Lead bismuth niobate's band gap is around 2.88 eV. $E_g$(NaBi3O4Cl2) = 3.04 eV. With a band gap of 0.7 eV, trilithium bismuthide (Li3Bi) is a semiconductor. LaBi2ClO4 has a 2.79 eV band gap.